Reported measurements

C5H11O7N13 (P-1, 160 K) | lab-measured | unit cell 9.30 Å³ per atom
Mg2SiO4 (Pnma) | lab-measured | unit cell a = 10.198 Å, b = 5.979 Å, c = 4.749 Å, 10.34 Å³ per atom
C25H21N3O4S (P-1, 300 K) | lab-measured | unit cell 14.60 Å³ per atom
Bi1.5Sb0.5Se3 (R-3m) | lab-measured | unit cell c = 28.669 Å
LaS (Fm-3m) | lab-measured | unit cell a = 5.854 Å
YCo2Zn20 (Fd-3m, cubic CeCr2Al20-type) | lab-measured | unit cell a = 14.054 Å
La0.4Ba0.6TiO3 (Pm-3m) | lab-measured | unit cell a = 3.965 Å
SbH5C2N2F6 (P21/c, 143 K) | lab-measured | unit cell 11.39 Å³ per atom